For RuS1.92, the bandgap is 1.29 eV.

NiPS3 ($E_g$ = 1.6 eV) is a semiconductor.

B2S3 is a wide-gap material with a bandgap of about 3.7 eV.

The valence and conduction bands of LaYbS3 are separated by approximately 1.6 eV.